Reported measurements

FeSi (P213): Approximate fraction x of Si replaced by Ge in FeSi1-xGex at which the gap, which shrinks as x rises, is lost in a first-order transition from semiconductor (lower x) to ferromagnetic metal (higher x) by measurement -> value 0.25 Ge fraction x